The valence and conduction bands of AgInS2 (chalcopyrite) are separated by 1.9 eV.

The band gap in Tl0.9In0.9Sn0.1Se2 amounts to 1.66 eV.